Y₃Ni has a bandgap of 0 eV. It is a metal. Nickelous fluoride (NiF₂) (Eg = 9.0 eV) is an insulator. CsNi₂Se₂ is metallic, so its bandgap is 0 eV. LaNiSi has a bandgap of 0 eV. It is a metal. Nickel cobalt sulphide (NiCo₂S₄) is a metal (Eg = 0 eV). Nickel monoaluminide is a metal (Eg = 0 eV).